Band gap
- LaNi4Cu: 0 eV
- Cu2O: 2.1 eV
- NaCu5S3: 0.49 eV
- Cu3Sn: 0 eV